YSeBO2 is a wide-gap material whose bandgap is about 3.45 eV. Bi12GeO20 is a wide-gap material. Its bandgap is approximately 3.25 eV. For La2Co2Se2O3, the bandgap is about 1.4 eV. K3WO3F3 has a bandgap of 4.3 eV. SrMnGe2O6 has a wider bandgap (3.39 eV) than CoTiO3 (2.25 eV). For BaO3Os, the bandgap is zero. With a bandgap of 4.77 eV, K2Cd(SeO3)2 is a wide-gap material. For Ca3SiO, the bandgap is 0.87 eV. For Sr2GaSbO6, the bandgap is 3.83 eV.